| Crystal | Band-gap energy (eV) |
|---|---|
| KSnAs | 0.65 |
| Sr₂SnS₃F₂ | 3.06 |
| RbSn₂Br₅ | 3.08 |
| CePt₂Sn₂ | 0 |
| Bi₂Sn₂O₇ | 2.75 |
| Si0.068Ge0.916Sn0.016 | 0.71 |